Measured properties

[measured] Al2Ru (Fddd): Solid solubility limit of Rh in Al2Ru: the highest Rh content, as a percentage of all atoms, that the Al2Ru phase takes up in Al-Rh-Ru isothermal sections determined between 700 and 1100 degC: value = 8 at.% Rh